IrSi3Th has a band gap of 0 eV. It is a metal.

$E_g$(ThNF) = 3.0 eV.